Another example is Ba3S(GeOS3), with a gap of 3.63 eV. The valence and conduction bands of Cu(NCS)2 are separated by 1.3 eV. NaInSnS4 is a semiconductor. Its gap is 2.4 eV. Mn3As2H26S8N10 (E_g = 2.46 eV) is a semiconductor. For Li2ZnSnS4, E_g = 2.87 eV. For Ba2ThCu2S5, E_g = 1.86 eV. Palladium sulfide's gap is 1.6 eV. The gap in SnS0.1Se0.9 amounts to 0.86 eV. BaHf0.54Zr0.46S3 possesses a gap of about 1.94 eV. The gap of scandium(III) sulfide (Sc2S3) is 2.8 eV.